What is the band gap of LuGe2? It has none, as it is a metal. Yb3In3Ge2Au is metallic, so its band gap is 0 eV. Take the band gap of Na8Sn2(Ge2S6)2 to be 2.06 eV. GePtYb is a metal (E_g = 0 eV). GeIrTi is metallic, so its band gap is 0 eV. CsSn0.28Ge0.72Br3 is a semiconductor whose band gap is about 2.3 eV.